| Material | Band gap (eV) |
|---|---|
| Ti2CuS4 | 0 |
| SnS1.88Se0.12 | 2.01 |
| Er2S3 | 2.58 |
| ZnS | 3.67 |
| HfS1.66Se0.34 | 1.73 |
| Pb9Sb22S42 | 1.48 |